RbTiPO5
Energy gap: 3.35 eV

YMnO3
Energy gap: 1.28 eV